Cadmium telluride has a 1.48 eV band gap.

What is the band gap of Hg₃Te₂Br₂? It is approximately 2.7 eV.

It takes around 2.45 eV to lift an electron across the band gap of Cs₂Cd₃Te₄.

Cd₄HgTe₅ is characterized by a band gap of about 1.05 eV.

For Bi(SbTe₂)₃, the band gap is 0.17 eV.

Indium(III) telluride is a semiconductor with a band gap of 1.0 eV.